| Material | Band gap (eV) |
|---|---|
| lanthanum lutetium oxide (LaLuO3) | 5.6 |
| lanthanum dititanate | 3.8 |
| LaRu3Si2 | 0 |
| LaMg2 | 0 |
| La2Ni2In | 0 |
| LaYbS3 | 1.6 |